Laboratory data

compound, source, unit cell
"GaH12C4NCl4 (Pbcm, 180 K)", measured, "a = 6.336 Å, b = 12.83 Å, c = 14.096 Å, 13.02 Å³ per atom"
"H2C2BrN3 (Pbca, 296 K)", measured, "a = 8.21 Å, b = 9.94 Å, c = 10.638 Å, 13.56 Å³ per atom"
Mn0.6Fe0.4B (Pnma), measured, "a = 5.55 Å, b = 2.98 Å, c = 4.12 Å"
PrB2C2 (P4/mbm), measured, "a = 5.385 Å, c = 3.817 Å, 11.07 Å³ per atom"
K2PtCl4 (P4/mmm), measured, "a = 7.024 Å, c = 4.147 Å, 29.23 Å³ per atom"
NaBH8O7 (P-1), measured, 8.69 Å³ per atom
"LuH5Se2O8 (P212121, 293 K)", measured, "a = 6.473 Å, b = 6.845 Å, c = 16.242 Å, 11.24 Å³ per atom"
NiSbSe (P213), measured, "a = 6.087 Å, 18.79 Å³ per atom"
"SiO2 (P41212, 296 K)", measured, "a = 4.971 Å, c = 6.928 Å, 14.27 Å³ per atom"
KLiZnP2O7 (Pmc21), measured, "a = 12.36 Å, b = 5.09 Å, c = 10.26 Å, 13.45 Å³ per atom"
K3SnTe3 (P21/c), measured, 40.08 Å³ per atom
V0.74Al0.26 (Im-3m), measured, a = 3.068 Å